Values from experiment

- FeTiO3 (R-3, 298 K): formation enthalpy (experimental) -1237 kJ/mol
- TcO2 (P21/c): formation enthalpy (experimental) -457.9 kJ/mol
- F4Ti (Pnma, at 298 K): formation enthalpy (experimental) -1647 kJ/mol
- CrCl2 (Pnnm, 298 K): formation enthalpy (experimental) -396.8 kJ/mol
- Ca3Si2O7 (P21/c, 298 K): formation enthalpy (experimental) -3950 kJ/mol
- ZrAl3 (I4/mmm): formation enthalpy (experimental) -196 kJ/mol
- RbI (Fm-3m, 298 K): formation enthalpy (experimental) -330 kJ/mol
- CdS (P63mc, 298 K): formation enthalpy (experimental) -150 kJ/mol